{"formula": "Pr2NiIrO6 (P21/c, powder, monoclinic ordered double perovskite, for Ir, 1.5 K)", "source": "lab-measured", "ordered moment [μB]": 0.59}
{"formula": "MnPt5P (P4/mmm, powder, for Mn, 9 K)", "source": "lab-measured", "ordered moment [μB]": 3.051}